SiC (P63mc, 6-layer polytype, (10-10) face): Energy needed to cleave single-crystal 6H-SiC along the prismatic (10-10) plane, per unit crack area (positive = energy cost, +/- 0.3). It covers both new faces, so it is about twice the surface energy. The faces are bare and freshly cleaved, not hydrogen-capped by measurement -> value 7.5 J/m^2